Li2MgGeO4 (E_g = 5.47 eV) is an insulator.

What is the band gap of Ti3GeC2? It has none, as it is a metal.